Ag3AsO4
Band-gap energy: 1.55 eV

GaAs0.25Sb0.75
Band-gap energy: 0.68 eV